magnesium titanium trioxide
Band-gap energy: 3.7 eV

lithium magnesium germanate
Band-gap energy: 5.47 eV

Hg0.85Mn0.15Se
Band-gap energy: 0.41 eV

MnZnTe₂
Band-gap energy: 2.0 eV